InAs0.81P0.19 is known to have a bandgap of 0.56 eV. The valence and conduction bands of Ga0.5In0.5As are separated by 0.72 eV. NdOs4As12 is a metal (E_g = 0 eV). For GaAs, E_g = 1.42 eV.